In the laboratory, C12H7 (P21/c, 296 K) shows a unit cell of 9.60 Å³ per atom.